formula	magnetic order (measured)
Co3NiNb2O9 (P-3c1, powder, trigonal Co4Nb2O9 type, 1.7 K)	antiferromagnetic